Some typical values of the energy gap are 2.19 eV for Cs₂MnP₂Se₆ and 3.4 eV for manganese carbodiimide (MnCN₂).